Laboratory data

Q: What highest zone-centre phonon has been measured for Li2C2 (Immm, powder)?
A: 1872 cm⁻¹.

Q: What highest zone-centre phonon has been measured for GeO2 (P42/mnm, rutile)?
A: 870 cm⁻¹.